| compound | formation enthalpy [kJ/mol], experimental |
|---|---|
| Ba5Si3 (P4/ncc, give or take 0.054, by Knudsen effusion) | -339 |
| GaS (P63/mmc, 298 K) | -210 |
| Th5Sn3 (P63/mcm, 298 K) | -510.4 |
| HfCo (Pm-3m) | -95 |
| Al4C3 (R-3m, at 298 K, by solution calorimetry) | -207 |
| Co2FeSi (Fm-3m, powder, 298 K) | -154 |
| KIO2F2 (Pca21, 298 K) | -876.5 |
| Cu2GeS3 (Cc, by electromotive force measurements) | -214 |
| Se (P21/c, 0 K) | 2.151 |
| AlHO2 (Pnma) | -1000 |
| SnSe (Pnma, 298 K) | -83.27 |
| Cs2MoO4 (Pnma, 298 K) | -1510 |
| La2O2C2 (C2/m) | -1339 |
| Cu2NiSn (Fm-3m, 298 K) | -56.39 |
| NaH3SO5 (Cc, 298.15 K) | -1421 |
| NaOH (Cmcm, powder, 298.15 K) | -425.8 |
| MgCl2(H2O)6 (C2/m, at 298 K) | -2498 |
| Bi2Se1.8Te1.2 (R-3m, 298 K) | -113 |
| Co2TiGe (Fm-3m, powder, 298 K) | -237.2 |
| Al3V (I4/mmm, 298 K) | -108.8 |
| Fe3Si (Fm-3m, at 298 K, by metal solution calorimetry) | -103 |
| NaHg2 (P6/mmm, at room temperature) | -75 |
| CeAl2 (Fd-3m, give or take 0.021, at 300 K, by direct isoperibol calorimetry) | -150 |
| PtGe (Pnma, by direct synthesis calorimetry) | -91 |
| CrP (Pnma, 298.15 K) | -124.2 |
| Li2ZrO3 (C2/c, 298 K) | -1762 |
| ZrO2 (P21/c, at 298.15 K) | -1101 |
| C2H6O6 (P21/c, 298 K) | -1426 |
| LiN3 (C2/m) | 10.79 |
| RhSb3 (Im-3, give or take 0.022, by direct synthesis calorimetry) | -140 |
| FeCu (Fm-3m) | 25.99 |
| SiO2 (C2/c, 298.15 K) | -907.7 |